The valence and conduction bands of Bi4Ge3O12 are separated by 4.1 eV.

For Sr3Ge2O4Se3, E_g = 2.96 eV.

Ti0.77Ge0.23O2 (E_g = 3.03 eV) is a wide-gap material.

URh2Ge2 is metallic, so its energy gap is 0 eV.